By experiment, one obtains for Os0.90Pt0.10 (P63/mmc) a unit cell of a = 2.736 Å, c = 4.325 Å.
By experiment, one obtains for C4H12CuN2O4 (P21/c, 295 K) a unit cell of a = 5.452 Å, b = 10.22 Å, c = 7.518 Å.